CCOC has a gap of around 2.04 eV. The gap of CsPbBr2.1Cl0.9 is 2.47 eV. For LaBi₂ClO₄, $E_g$ = 2.79 eV. Another example is Cs2SnCl2.68Br3.32, with a gap of 3.55 eV. The gap of lead(II) chloride is 4.88 eV. Another example is NH₄Zn₂BO₃Cl₂, with a gap of around 6.53 eV. Consider TlHgCl₃, which has a gap of about 2.74 eV. For dysprosium oxide chloride, $E_g$ = 5.72 eV. For CsPbBr0.3Cl2.7, $E_g$ = 2.86 eV. What is the gap of Nd₃WO₆Cl₃? It is 3.66 eV.